Some typical values of the band gap are 0 eV for OsBe2, 8.23 eV for CsBe2BO3F2, 8.18 eV for RbBe2BO3F2 and 0 eV for TiBe2.